Laboratory data

[experimental] La0.34Gd0.66 (R-3m, 9-layer polytype): unit cell = a = 3.669 Å, c = 26.521 Å
[experimental] La6FeBr10 (P41, 293 K): unit cell = a = 8.255 Å, c = 30.033 Å, 30.09 Å³ per atom
[experimental] Y2O3 (Ia-3): unit cell = a = 10.596 Å, 14.87 Å³ per atom
[experimental] K2IrCl6 (Fm-3m, powder, 0.3 K): unit cell = a = 9.663 Å
[experimental] CuBi0.94Pb0.06TeO (P4/nmm): unit cell = a = 4.041 Å, c = 9.593 Å
[experimental] Ta0.335Nb0.335Hf0.11Zr0.11Ti0.11 (Im-3m, bcc solid solution): unit cell = a = 3.34 Å
[experimental] LiV2O4 (Fd-3m, normal cubic spinel, 293 K): unit cell = a = 8.243 Å
[experimental] P2Pb2O7 (P-1): unit cell = 13.86 Å³ per atom